Consider cesium tellurium iodide (Cs2TeI6), which has an energy gap of 1.5 eV.

Cs2TiAg2S4 (E_g = 2.44 eV) is a semiconductor.

The accepted value for the energy gap of Cs3Bi2Br4.48Cl4.52 is 2.78 eV.

CsGeB3O7 possesses an energy gap of approximately 5.76 eV.

E_g(CsHgGdSe3) = 2.54 eV.

Going from Cs2Sn0.25Ti0.75Br6 to CsCuS6, the energy gap rises from 1.81 eV to 2.2 eV.

Cs2ZnGe3Te8's energy gap is 1.07 eV.

Cesium triiodide (E_g = 1.79 eV) is a semiconductor.

The accepted value for the energy gap of caesium sodium bismuth chloride (Cs2NaBiCl6) is about 3.42 eV.